Task: give the experimental result for Zr3AlC2 (P63/mmc, polycrystal, in the basal plane, 298 to 673 K).
Answer: linear thermal expansion coefficient 7.6 10⁻⁶/K

Q: What linear thermal expansion coefficient has been measured for MgSiO3 (Pbca, powder, along a, 293 to 1094 K)?
A: 10.9 10⁻⁶/K.